Bandgap
- Li2HgSnSe4: 1.93 eV
- Sr2InO3CuSe: 1.88 eV
- Tb4O4Se3: 1.38 eV
- CsCdYSe3: 2.54 eV